Eu is metallic, so its band gap is 0 eV. It takes about 1.85 eV to lift an electron across the band gap of EuH2. Consider Eu(CdSb)2, which has a band gap of approximately 0.52 eV. EuIr2 has a band gap of 0 eV. It is a metal. LiEuAsS3 is a semiconductor. Its band gap is 2.0 eV. The band gap in EuC4O4 amounts to 2.64 eV.